Values from experiment

- YbCu5.36Ga6.64 (I4/mmm, 298 K): unit cell (experimental) a = 8.65 Å, c = 5.15 Å
- SnO2 (P42/mnm): unit cell (experimental) a = 4.74 Å, c = 3.19 Å, 11.9 Å³ per atom